- Sn4PbTe5 (Fm-3m): unit cell (measured) a = 6.35 Å
- Fe3C (Pnma, 300 K): unit cell (measured) a = 5.08 Å, b = 6.76 Å, c = 4.52 Å, 9.7 Å³ per atom
- Rb2Cr2O7 (C2/c): unit cell (measured) a = 13.33 Å, b = 7.55 Å, c = 7.73 Å
- PuSb (Fm-3m): unit cell (measured) a = 6.22 Å, 30.2 Å³ per atom